Some typical values of the band gap are 3.89 eV for CsCu2Br3, 2.13 eV for indium monobromide (InBr), 2.53 eV for TlPb2Br3I2, 3.4 eV for Cs2SnCl2.35Br3.65, 1.38 eV for Cs2TiI2Br4 and 4.5 eV for cadmium bromide.